Going from CuSbSe2 to InCuSeS, the band gap rises from 1.1 eV to 1.2 eV. Cu2PbGeS4 ($E_g$ = 1.55 eV) is a semiconductor. Na3CuSnSe4's band gap is around 2.07 eV. With a band gap of around 1.95 eV, Cu1.92Zn0.98Ge0.18Si0.85Se4 is a semiconductor. Going from Y0.667Cu3Ti4O12 to Cu2BaGeS4, the band gap rises from 1.8 eV to 2.49 eV. CuTeBr is a semiconductor whose band gap is approximately 1.4 eV. CuGa3Se5 has a 1.82 eV band gap. Cu2HgSnS4 is a semiconductor whose band gap is about 0.9 eV.